Band gap
- KCeSe4: 1.59 eV
- Li2In2GeSe6: 2.3 eV
- BaBiSe3: 0.9 eV
- HfSe3: 1.02 eV
- NbAgSe2O7: 3.12 eV
- Sn2SbS1.8Se0.2I3: 1.6 eV
- Cu1.96Zn0.99Ge0.28Si0.74Se4: 1.86 eV
- AgTlSe2: 0.72 eV
- CuLa3GeSe7: 2.0 eV
- TaSe2: 0 eV